Values from experiment

[measured] NaCl (Fm-3m): Transverse electrostriction coefficient M12 of NaCl, defined as half the derivative of the static absolute permittivity along a cube axis with respect to uniaxial stress along a perpendicular cube axis. Negative means the permittivity across the stress falls under tension: value = -1030 pm^2/V^2
[measured] NaCl (Fm-3m): Longitudinal electrostriction coefficient M11 of NaCl, defined as half the derivative of the static absolute permittivity along a cube axis with respect to uniaxial stress along that same axis. Positive means the permittivity rises under tension: value = 4030 pm^2/V^2